| Material | Band gap (eV) |
|---|---|
| BaRu2As2 | 0 |
| Ba2As2S4.8Se0.2 | 1.92 |